The valence and conduction bands of Cu2CdGeS0.8Se3.2 are separated by about 1.45 eV.

For KZrCuSe3, $E_g$ = 0.9 eV.

Zn5CdSe6 is known to have a band gap of about 2.43 eV.

Another example is AgBi(PSe3)2, with a band gap of about 1.4 eV.

Gd4Ti(SeO)4 ($E_g$ = 0.38 eV) is a narrow-gap material.

What is the band gap of scandium(III) selenide? It is 2.13 eV.